Table 3. Bandgap of some solids
Material	$E_g$ (eV)
CuPb13Sb7S24	1.44
Pb0.83Sn0.17Se	0.11
Pb2Ti4O9F2	3.0
PbGa2S4	2.38
PbSe	0.27
Pb9As4S15	1.6
Ag2PbGeS4	1.68
Na2MgPb	0
AgPbSbS3	1.5
PbCO3	4.4